Sc6OsTe2 is metallic, so its band gap is 0 eV.

Os2Nb is metallic, so its band gap is 0 eV.

The band gap in cadmium osmate amounts to 0.08 eV.

With a band gap of 0.33 eV, Ca2NiOsO6 is a narrow-gap material.

Sb2Os is a narrow-gap material. Its band gap is 0.2 eV.

Osmium diboride (OsB2) has a band gap of 0 eV. It is a metal.